Nickel orthotellurate (Ni3TeO6) has a bandgap of 2.6 eV.

The accepted value for the bandgap of silver gallium telluride (AgGaTe2) is about 1.32 eV.

ZnSe0.5Te0.5 is a semiconductor whose bandgap is approximately 2.3 eV.

For Cd0.245Hg0.755Te, the bandgap is about 0.14 eV.

For RbCuTeS3, $E_g$ = 1.95 eV.

The valence and conduction bands of AgIn5Te8 (alloy) are separated by approximately 0.99 eV.

ZrGeTe4 ($E_g$ = 0.5 eV) is a semiconductor.

For CsCdInTe3, the bandgap is approximately 1.78 eV.

Copper gallium ditelluride is a semiconductor whose bandgap is 1.23 eV.

Take the bandgap of EuGa2Te4 to be around 1.1 eV.